Laboratory data

compound, source, value [A per unit In fraction]
"GaCuSe2 (I-42d, film): Increase of the lattice constant c per unit In fraction x in CuGa1-xInxSe2, from a linear fit to films with x = 0.25 to 1 (positive means c grows as In replaces Ga)", experimental, 0.577